Ta₃Au is a metallic conductor, and has no band gap. AuGa₂ has no band gap: it is a metal. Rb₂Au₂I₆ exhibits a band gap of 1.11 eV. K₂Au₄CdS₄ has a band gap of 2.79 eV. Au₂Al is a metal (Eg = 0 eV). Pb₁₉As₂₆S₅₈ exhibits a band gap of 1.59 eV.